Band-gap energy
- Pa: 0 eV
- Pb₁₄As₆S₂₃: 1.38 eV
- PbTe0.5Se0.35S0.15: 0.33 eV
- AuPb₂: 0 eV
- CuLaPbS₃: 1.5 eV
- Ca₅MnPb₃: 0 eV
- Ag₂PbGeS₄: 1.68 eV
- Sr0.25Pb1.75GeSe4: 1.45 eV
- PbBr₂: 4.23 eV
- Pb₃Se₂Br₂: 1.48 eV